The band-gap energy is 1.92 eV for PbBi₂O₆, 3.68 eV for Zn₃Pb₃TeV₂O₁₄, 3.33 eV for Pb₂BO₃Br, 1.64 eV for Pb₂As₂S₅, 3.9 eV for Cs₄PbBr₆ and 3.62 eV for RbPb₂Cl₂Br₃.